| Crystal | Bandgap (eV) |
|---|---|
| Ga0.877In0.123As0.112Sb0.888 | 0.58 |
| UAs | 0 |
| Yb₂Ni₁₂As₇ | 0 |
| In0.93Ga0.07As | 0.48 |